It takes around 3.7 eV to lift an electron across the band gap of Pr2TeO6.

Consider SbTaO4, which has a band gap of 3.7 eV.

The band gap of LaNiO3 is 0 eV, as it is metallic.

Take the band gap of ScV0.2P0.8O4 to be 4.18 eV.

Sr3.00N0.92O0.060Sb1.00 possesses a band gap of approximately 1.15 eV.

Take the band gap of potassium bismuthate (KBiO3) to be about 2.04 eV.